BaPtP has a band gap of 0 eV. It is a metal.

Gallium phosphate (GaPO4) has a wider band gap (7.1 eV) than Te2P2O9 (4.3 eV).

The accepted value for the band gap of calcium pyrophosphate (Ca2P2O7) is around 8.3 eV.

RuPAs is characterized by a band gap of 0.8 eV.

The valence and conduction bands of copper selenophosphate are separated by approximately 1.35 eV.